yttrium oxide sulfide (Y2O2S)
Energy gap: 4.7 eV

LaBiFe2O6
Energy gap: 2.17 eV

BiOIO3
Energy gap: 3.2 eV

zinc oxide (ZnO)
Energy gap: 3.35 eV